Some typical values of the forbidden gap are 1.73 eV for Cs₂TeBr₄I₂, 4.33 eV for Cs₃ZnI₅, 9.9 eV for CsF, 2.09 eV for Cs₆Sn₂Se₄(PSe₅)₂, 3.24 eV for Cs₂InP₂S₇ and 2.5 eV for CsTl0.9Cl3.